Measurements on BaSi2O5 (C2/c) yield a melting point of 1693 K.
By experiment, one obtains for PbSiO3 (P2/c) a melting point of 1037 K.
By experiment, one obtains for Ne (Fm-3m) a melting point of 24.6 K.
By experiment, one obtains for C6H8O2 (C2/c) a melting point of 408 K.
By experiment, one obtains for AlP (F-43m) a melting point of 2820 K.
Measurements on Dy (Im-3m) yield a melting point of 1682 K.
Measurements on BaTiO3 (P63/mmc) yield a melting point of 1891 K.
By experiment, one obtains for Ag8GeS6 (F-43m) a melting point of 1228 K.
By experiment, one obtains for CsCl (Fm-3m) a melting point of 918 K.